LaFeSiH is a metal ($E_g$ = 0 eV).

Consider H2, which has a band gap of 15.0 eV.

The band gap of CuInGeSe4 is 1.26 eV.

The band gap of Cu2ZnSn0.3Ge0.7S4 (1.98 eV) is narrower than that of Ba3GeTeS4 (2.5 eV).

The accepted value for the band gap of SrCdGeS4 is around 2.6 eV.

Fe2Ge2Yb has a band gap of 0 eV. It is a metal.

Ge10Lu5Rh4 is metallic, so its band gap is 0 eV.

For SrHgGeSe4, the band gap is about 2.42 eV.

EuCdGeSe4 has a 2.25 eV band gap.